Cesium hexachlorohafnate (Cs2HfCl6) has a wider band gap (5.6 eV) than Hf3Fe(CuS4)2 (0.22 eV).

Another example is C22H14 (P-1), with a band gap of approximately 1.78 eV.

How wide is the band gap in Ni(HO)2? It's approximately 3.5 eV.

How wide is the band gap in C14H10? It's 3.9 eV.

Naphthalene is a wide-gap material with a band gap of approximately 5.0 eV.

The band gap of CeRuSiH is 0 eV, as it is metallic.

The band gap in C10H4N4S4 amounts to 2.61 eV.

With a band gap of 2.4 eV, Cs2HgSe2(H2O)2 is a semiconductor.

Magnesium cobalt hydride (Mg2CoH5) is a semiconductor whose band gap is approximately 2.0 eV.